Measured properties

According to lab measurements, LaSiBO5 (P31) has a Ce3+ Stokes shift of 0.46 eV. According to lab measurements, LaScO3 (Pnma) has a Ce3+ Stokes shift of 0.8 eV.